Laboratory data

Task: give the experimental result for CsLaS2 (R-3m).
Answer: unit cell a = 4.3 Å, c = 24.09 Å

Task: give the experimental result for Co2MnSn (Fm-3m, L2_1 full Heusler).
Answer: unit cell a = 6 Å

Task: give the experimental result for GdAgZnAs2 (P-3m1).
Answer: unit cell a = 4.22 Å, c = 6.83 Å

Task: give the experimental result for SmVO4 (I41/amd, powder, zircon-type tetragonal).
Answer: unit cell a = 7.26 Å, c = 6.38 Å

Q: What unit cell has been measured for Tl3BS3 (P21/m)?
A: 25.0 Å³ per atom.

Q: What unit cell has been measured for Ru7B3 (P63mc, ceramic, hexagonal Ru7B3, 300 K)?
A: a = 7.46 Å, c = 4.71 Å.

Q: What unit cell has been measured for Zn0.8Cu0.2Cr2O4 (Fd-3m, cubic spinel, 295 K)?
A: a = 8.32 Å.

Task: give the experimental result for MnSe2O5 (Pbcn).
Answer: unit cell a = 6.8 Å, b = 10.62 Å, c = 6.3 Å, 14.2 Å³ per atom

Task: give the experimental result for Cd0.9Cu0.1S (P63mc, film).
Answer: unit cell a = 4.12 Å, c = 6.71 Å

Q: What unit cell has been measured for C10H7N2O2 (P-1, 90 K)?
A: 10.4 Å³ per atom.

Task: give the experimental result for Fe0.868Si2 (P4/mmm).
Answer: unit cell a = 2.69 Å, c = 5.13 Å

Q: What unit cell has been measured for Na3Sb (P63/mmc)?
A: a = 5.36 Å, c = 9.5 Å, 29.5 Å³ per atom.